PtSbS has a band gap of 0 eV. It is a metal. CdYb2S4 is a semiconductor. Its band gap is 2.5 eV. Take the band gap of Sc2S3 to be 2.8 eV. PbGa2GeS6 has a band gap of around 2.37 eV.